Experimental results

- C3H5O2N3 (P-1, 298 K): unit cell (measured) 9.12 Å³ per atom
- Ba2Br2O (Ibam, powder): unit cell (measured) a = 7.269 Å, b = 13.004 Å, c = 6.586 Å
- Ti3.124Al0.804Si0.072 (P63/mmc): unit cell (measured) a = 5.796 Å, c = 4.648 Å
- Co2MnSn0.5Sb0.5 (Fm-3m): unit cell (measured) a = 5.981 Å
- Ba2Ni2ClF7 (P21/m): unit cell (measured) 15.37 Å³ per atom
- LiNbO2 (P63/mmc): unit cell (measured) a = 2.9 Å, c = 10.46 Å
- Sc2Si2O7 (C2/m): unit cell (measured) 11.81 Å³ per atom
- NaFeF4 (P21/c): unit cell (measured) 12.99 Å³ per atom
- InFe2CuSe4 (I-42m, powder): unit cell (measured) a = 5.769 Å, c = 11.495 Å
- Cu3Bi6S10I (Pnma, 296 K): unit cell (measured) a = 17.476 Å, b = 4.008 Å, c = 27.391 Å, 23.98 Å³ per atom
- C13H16Ru (P-1, 100 K): unit cell (measured) a = 7.669 Å, b = 8.274 Å, c = 8.549 Å
- B5Pb2BrO9 (Pnn2, 293 K): unit cell (measured) a = 11.472 Å, b = 11.493 Å, c = 6.53 Å, 12.66 Å³ per atom